Measurements on Ca0.35Sr0.33Ba0.32F2 (Fm-3m, 300 K) yield a thermal conductivity of 1.58 W/(m K).

Measurements on Sm3Ga5O12 (Ia-3d, 298 K) yield a thermal conductivity of 5.92 W/(m K).

By experiment, one obtains for Al2O3 (R-3c, along c, 295 K) a thermal conductivity of 39.4 W/(m K).

Measurements on ZnSnP0.5As1.5 (I-42d, 300 K) yield a thermal conductivity of 2.8 W/(m K).

Measurements on Cu2Ga0.1Ge0.9Se3 (Imm2, subtracted, 300 K) yield a thermal conductivity of 2.16 W/(m K).

By experiment, one obtains for CrSiTe3 (R-3, polycrystal, 95% dense, 295 K) a thermal conductivity of 1.15 W/(m K).

Measurements on ZrTe5 (Cmcm, along b, 295 K) yield a thermal conductivity of 0.33 W/(m K).

Measurements on PdSe2 (Pbca, nanostructure, 9.6 nm, in the basal plane, 295 K) yield a thermal conductivity of 9.4 W/(m K).

Measurements on NaF (Fm-3m, 300 K) yield a thermal conductivity of 16.5 W/(m K).

By experiment, one obtains for InGeTe3 (R-3, polycrystal, 95% dense, 295 K) a thermal conductivity of 0.75 W/(m K).

By experiment, one obtains for C (P63/mmc, polycrystal, along c, 295 K) a thermal conductivity of 6.5 W/(m K).

Measurements on FeNiSb6 (Im-3, subtracted, 295 K) yield a thermal conductivity of 2.9 W/(m K).

Measurements on Al0.83In0.17N (P63mc, film, 300 K) yield a thermal conductivity of 4.87 W/(m K).

By experiment, one obtains for ZnS (F-43m, 300 K) a thermal conductivity of 27 W/(m K).

By experiment, one obtains for SnSe0.6Te0.4 (Pnma, 95% dense, 295 K) a thermal conductivity of 0.3 W/(m K).

By experiment, one obtains for Ba(CuSe)2 (Pnma, polycrystal, 97% dense, 303 K) a thermal conductivity of 1.06 W/(m K).

By experiment, one obtains for LaAlO3 (R-3c, 295 K) a thermal conductivity of 11.5 W/(m K).

Measurements on ZnO (P63mc, film, along c, 295 K) yield a thermal conductivity of 15.7 W/(m K).

Measurements on Zn(GaO2)2 (Fd-3m, 295 K) yield a thermal conductivity of 22.1 W/(m K).

Measurements on Pb6.65Ga0.35Bi4Se13 (C2/m, subtracted, 300 K) yield a thermal conductivity of 0.33 W/(m K).

Measurements on Hg0.76Cd0.24Te (F-43m, 298 K) yield a thermal conductivity of 1.01 W/(m K).

Measurements on GeSb2Te4 (R-3m, in the basal plane, subtracted, 300 K) yield a thermal conductivity of 1.4 W/(m K).

By experiment, one obtains for SnTe0.2Se0.8 (Pnma, subtracted, 295 K) a thermal conductivity of 0.66 W/(m K).

By experiment, one obtains for Al2Ru (Fddd, polycrystal, 89% dense, 295 K) a thermal conductivity of 13 W/(m K).

Measurements on C4H11NO2 (P21/c, polycrystal, 295 K) yield a thermal conductivity of 0.52 W/(m K).

Measurements on RbCl (Fm-3m, 300 K) yield a thermal conductivity of 2.8 W/(m K).

By experiment, one obtains for MgAl2O4 (Fd-3m, 295 K) a thermal conductivity of 19 W/(m K).

By experiment, one obtains for MoS2 (P63/mmc, in the basal plane, 295 K) a thermal conductivity of 110 W/(m K).

By experiment, one obtains for Pb0.2Sn0.8Se (Pnma, subtracted, 295 K) a thermal conductivity of 0.62 W/(m K).

By experiment, one obtains for Hf3Fe(CuS4)2 (Fd-3m, 298 K) a thermal conductivity of 0.96 W/(m K).

Measurements on BaTiO3 (P4mm, in the basal plane, 295 K) yield a thermal conductivity of 3.9 W/(m K).

By experiment, one obtains for RuS2 (Pa-3, polycrystal, 300 K) a thermal conductivity of 20 W/(m K).